What is the band gap of Y2PdGe3? It has none, as it is a metal.

LaS3Y is a semiconductor. Its band gap is 2.0 eV.

For Y, the band gap is zero.

Ge10Ir4Y5 is a metal (Eg = 0 eV).

Rh3Y7 is a metal (Eg = 0 eV).

RhY3 is a metallic conductor, and has no band gap.